Take the band gap of ErCrO3 to be 3.28 eV. The valence and conduction bands of YMnO3 are separated by 1.28 eV.